Cu (Fm-3m, polycrystal): Equilibrium solubility limit of Cr in solid fcc Cu at 840 degC, against Cr precipitates (rises with temperature) | measured | value 0.1 wt% Cr